FeCo (Pm-3m, polycrystal, 300 K): Induced 5d orbital moment on each Os impurity atom in Permendur (Fe49Co49V2) doped with 3% Os, at 300 K and 6 T; negative means antiparallel to the Os spin moment and to the host's magnetisation | experimental | value -0.045 muB per Os atom